Reported measurements

| compound | unit cell, experimental |
|---|---|
| VCo3 (Pm-3m, polycrystal) | a = 3.562 Å |
| CuCO5N3H7 (Pnma, 150 K) | a = 7.366 Å, b = 7.177 Å, c = 12.342 Å, 9.59 Å³ per atom |
| TlBiP2Se6 (P21/c, 293 K) | 26.17 Å³ per atom |
| BaCuB2O5 (C2) | a = 6.485 Å, b = 9.165 Å, c = 3.971 Å |
| MoTe2 (P21/m, 1T' monoclinic) | a = 6.328 Å, b = 3.475 Å, c = 13.861 Å |
| C10H5F5Fe (P21/m, 100 K) | 10.81 Å³ per atom |
| C8H24Cl6N2Re (Fm-3m) | a = 12.76 Å, 12.67 Å³ per atom |
| InN (F-43m, film) | a = 5.01 Å |
| SrPtPb (Pnma, 295 K) | a = 7.651 Å |
| NaYbSe2 (R-3m, 298 K) | a = 4.057 Å |
| C16H12O11U (P-1, 296 K) | 11.10 Å³ per atom |
| Zr0.942Y0.058O1.971 (P42/nmc, doped, tetragonal) | c = 5.18 Å |
| C4HO7N7 (P21/c, 150 K) | 12.07 Å³ per atom |
| AsSbO3 (P21/c) | a = 4.576 Å |
| K2HgCl4 (Pnma) | a = 11.6 Å, b = 8.9 Å, c = 8.3 Å, 30.60 Å³ per atom |
| Nd4Co2InGe4 (C2/m, 173 K) | a = 15.784 Å, b = 4.303 Å, c = 7.182 Å |
| Mg0.9995Ti0.9995Cr0.001O3 (R-3) | a = 5.055 Å, c = 13.898 Å |
| Al3Co0.55Cu1.45 (P-3m1) | a = 4.112 Å, c = 4.958 Å |
| KMnCuS2 (I4/mmm) | a = 3.96 Å |
| YAlNi4 (P6/mmm) | a = 4.94 Å, c = 4.036 Å |
| CoTa2O6 (P42/mnm, powder, 295 K) | a = 4.738 Å, c = 9.176 Å |
| AsH11C3NO4 (P21/c, 293 K) | 9.22 Å³ per atom |
| H5C5NO2 (C2/c, 173 K) | 9.84 Å³ per atom |
| Ta2H0.94 (C222, 298 K) | b = 4.733 Å |